EuCdGeS₄ ($E_g$ = 2.5 eV) is a semiconductor.

Another example is CdIn₂S₄, with a band gap of approximately 2.28 eV.

The band gap in CdP₂ amounts to around 2.02 eV.

LiCdP has a wider band gap (1.3 eV) than Cd(InTe₂)₂ (1.15 eV).

Consider CsCdTmTe₃, which has a band gap of 2.01 eV.

CdTeO₃ possesses a band gap of about 3.9 eV.

Cd₂Os₂O₇ is characterized by a band gap of 0.08 eV.

The band gap in CdYb₂S₄ amounts to approximately 2.5 eV.

CsAgCdS₂ is a semiconductor whose band gap is about 2.42 eV.